MnF₂ (Eg = 9.0 eV) is an insulator.

PdMn is a metal (Eg = 0 eV).

MnTa₄S₈ is a metal, with no band gap.

MnCN₂ exhibits a band gap of approximately 3.4 eV.